Reported measurements

CeNiGe3 (Cmmm, powder, SmNiGe3-type orthorhombic, 1.5 K) | lab-measured | magnetic order antiferromagnetic
Mn1.5Cd1.5TeO6 (R-3, corundum-related trigonal, Mn/Cd disordered, 2 K) | lab-measured | magnetic order antiferromagnetic
GdB4 (P4/mbm, in a noncollinear pattern, at 2.2 K, by spherical neutron polarimetry, on a single crystal) | lab-measured | magnetic order antiferromagnetic
LuVO3 (Pnma, orthorhombic perovskite Pbnm (low-temperature phase III)) | lab-measured | magnetic order antiferromagnetic
Sr2CaIrO6 (P21/c, with antiferromagnetic layers stacked antiferromagnetically, by neutron diffraction, at low temperature) | lab-measured | magnetic order antiferromagnetic
GdCu5 (P6/mmm, in a helical pattern) | lab-measured | magnetic order antiferromagnetic
EuIn2As2 (P63/mmc, hexagonal, 6 K) | lab-measured | magnetic order antiferromagnetic
Ca2FeReO6 (P21/c, powder, monoclinic double perovskite, low-temperature phase 1, 2 K) | lab-measured | magnetic order ferrimagnetic
Mn2Sb (P4/nmm) | lab-measured | magnetic order ferrimagnetic
Eu2H6Mg (P-3m1, at low temperature) | lab-measured | magnetic order ferromagnetic
CrSBr (Pmmn, orthorhombic van der Waals layered) | lab-measured | magnetic order antiferromagnetic
NiS2 (Pa-3, noncollinear, with weak ferromagnetism below 30 K) | lab-measured | magnetic order antiferromagnetic